Experimental results

Experiment gives Zn3N2 (Ia-3, film, cubic) a band gap of 1.23 eV.